Table 5. Forbidden gap of some solids
Material	Eg (eV)
SmFeO₃	2.06
CsSmGeSe₄	2.2
Sm₂O₃	5.0
Cu₄SnS₄	0.92
CsSnCl₃	2.8
CsInSn₂Se₆	1.78
CsSnBrCl₂	2.42
Li₂NiSn₃S₈	1.35
Nb₄Sn	0
Sn2SbS1.5Se0.5I3	1.55